Experimental results

compound	unit cell (lab-measured)
Ce0.94La0.06O1.97 (Fm-3m)	a = 5.43 Å